What is the band gap of nickelous oxide? It is 3.85 eV.

Bi2W2O9 exhibits a band gap of 3.0 eV.

How wide is the band gap in CsTaWO6? It's 3.5 eV.

Be0.6Zn0.4O has a wider band gap (5.01 eV) than La3SnGa5O14 (4.6 eV).

Strontium tantalum oxynitride (SrTaO2N) is a semiconductor. Its band gap is 2.1 eV.